How wide is the bandgap in barium molybdate (BaMoO₄)? It's around 4.43 eV. Molybdenum phosphide (MoP) is metallic, so its bandgap is 0 eV. Mo₇Ir₃ is metallic, so its bandgap is 0 eV. K0.3MoO3 exhibits a bandgap of 0.15 eV.